The forbidden gap is 2.54 eV for Cs3Bi2Br9, 2.81 eV for CsInSe2, 1.38 eV for Cs2TiI2Br4, 1.8 eV for Cs3BAs2, 2.08 eV for Cs2Ga2Se5, 1.5 eV for Cs2TeI6, 4.4 eV for CsNdTa2O7, 1.64 eV for Cs2AgSbBr6, 0 eV for CsFe2As2 and 3.1 eV for CsMoO3(IO3).